YTaN2O
Forbidden gap: 2.1 eV

K3Ta3B2O12
Forbidden gap: 4.0 eV

SnTa3
Forbidden gap: 0 eV

TaFeSb
Forbidden gap: 0.53 eV